Values from experiment

| compound | value [1e-4 1/kbar], lab-measured |
|---|---|
| Al2SiO5 (Pnnm): Mean linear compressibility of andalusite's b axis (7.90 A, Pnnm), -(1/b) db/dP, under hydrostatic pressure from 1 bar to 37 kbar (positive: contracts) | 2.2 |
| MnCr2O4 (Fd-3m): volume compressibility, -d(ln V)/dP | 4.95 |